The valence and conduction bands of FeAgO2 are separated by 1.82 eV.

FeGa2.634Al0.366 possesses an energy gap of about 0.4 eV.

FeSi4P4 is characterized by an energy gap of 1.18 eV.

Take the energy gap of FeS to be 0.1 eV.